| Crystal | Forbidden gap (eV) |
|---|---|
| Ba3GeS5 | 3.0 |
| BaZr0.96Fe0.04O3 | 3.4 |
| BaS | 3.8 |
| BaTi(PO4)2 | 3.8 |
| K2BaSnS4 | 3.09 |
| Ba2MnO2Ag1.86Se2 | 1.18 |